Forbidden gap
- Nb0.6Ir0.4: 0 eV
- Hf0.75Nb0.25: 0 eV
- potassium triniobate (KNb3O8): 3.7 eV
- Nb3P: 0 eV